Some typical values of the band gap are 0.7 eV for InAs0.66P0.34, 2.1 eV for GaAs0.4P0.6, 0 eV for RhP, 2.2 eV for CuPS₃, 1.6 eV for NiPS₃ and 2.55 eV for CsAgPSe₃.